BiI3 (R-3, 298.15 K) was studied experimentally, and its standard entropy equals 224.7 J/(mol K). TiO2 (P42/mnm, polycrystal, 298.15 K) was studied experimentally, and its standard entropy equals 50.1 J/(mol K). YbCl3 (C2/m, 298.15 K) was studied experimentally, and its standard entropy equals 169.3 J/(mol K). As measured, OsO2 (P42/mnm, 298.15 K) is found to have a standard entropy of 49.8 J/(mol K). As measured, CaTiO3 (Pnma, 298.15 K) is found to have a standard entropy of 93.65 J/(mol K). As measured, Na4NpO5 (I4/m, polycrystal, 298.15 K) is found to have a standard entropy of 247.5 J/(mol K). As measured, Gd2O3 (Ia-3, 298.15 K) is found to have a standard entropy of 150.6 J/(mol K). As measured, ThO2 (Fm-3m, 298 K) is found to have a standard entropy of 65.22 J/(mol K).